For Cs2SnCl5.11Br0.89, E_g = 4.42 eV.

Consider CsCdCl3, which has an energy gap of 4.75 eV.

CsSnIBr2 possesses an energy gap of 1.65 eV.

For C4H19Cs19Hg7N4Se19, the energy gap is around 2.1 eV.

The energy gap of K2Cr3As3 is 0 eV, as it is metallic.

The energy gap in CrO3 amounts to 2.0 eV.